What is the energy gap of Nb2AsC? It has none, as it is a metal. Consider NbS3 (P21/m), which has an energy gap of about 0.38 eV. NbC is metallic, so its energy gap is 0 eV. NbAs is a metallic conductor, and has no energy gap. The valence and conduction bands of NbBr5 are separated by 2.0 eV. Nb3Cl8 is a semiconductor whose energy gap is 1.12 eV.